- Ce3B2N4 (Immm): unit cell (lab-measured) a = 3.57 Å, b = 6.32 Å, c = 10.71 Å, 13.4 Å³ per atom
- NaVPO4F (Pna21, powder): unit cell (lab-measured) a = 12.75 Å, b = 6.27 Å, c = 10.64 Å
- Cr2Al (I4/mmm, powder, tetragonal MoSi2 type, 298 K): unit cell (lab-measured) a = 3 Å, c = 8.65 Å
- Mn6P4H2O17 (Cc): unit cell (lab-measured) 11.4 Å³ per atom